Going from AgCNO to Al23O27N5, the band gap rises from 4.0 eV to 6.2 eV.

The valence and conduction bands of LaAlO3 are separated by approximately 5.6 eV.

For TbCrO3, $E_g$ = 3.27 eV.

The band gap of BaTa2V2O11 is about 2.36 eV.

The conduction band of CeTi2O6 lies 2.7 eV above its valence band.